## La2ZnTiO6 (P21/c, ceramic, monoclinic B-site ordered perovskite P21/n)
Experimental results
unit cell: a = 7.89 Å, b = 5.6 Å, c = 5.58 Å

## Cu2H4C5SBrN (Pc, 298 K)
Experimental results
unit cell: 13.1 Å³ per atom

## LuClWO4 (P-1)
Experimental results
unit cell: a = 5.93 Å, c = 6.84 Å

## C6H11NO5 (P1, 3-layer polytype, 150 K)
Experimental results
unit cell: a = 5.42 Å, b = 5.82 Å, c = 6.6 Å